FeGa₅U is a metallic conductor, and has no forbidden gap.

(K₃I)SmB₁₂(GaS₄)₃ is characterized by a forbidden gap of 2.35 eV.

Cu0.645Ga0.615Ge0.38S2 ($E_g$ = 2.28 eV) is a semiconductor.

Co₂FeGa is a metallic conductor, and has no forbidden gap.

Gallium trifluoride (GaF₃) is an insulator with a forbidden gap of 9.8 eV.

What is the forbidden gap of CoGa₃? It has none, as it is a metal.

It takes about 0.7 eV to lift an electron across the forbidden gap of gallium(III) antimonide (GaSb).

How wide is the forbidden gap in Tl₂InGaTe₄? It's 0.88 eV.

YGa₅Co is a metal, with no forbidden gap.

Ir₂Ga₉ is metallic, so its forbidden gap is 0 eV.